For BaMoO4, the bandgap is about 4.43 eV. Ba2Mo15Se19 is metallic, so its bandgap is 0 eV. With a bandgap of around 2.7 eV, Sr2CaMoO6 is a semiconductor. MoGe2 is a metal, with no bandgap. Bi2Mo2O9 is known to have a bandgap of approximately 3.1 eV. KMo6S8 has a bandgap of 0 eV. It is a metal.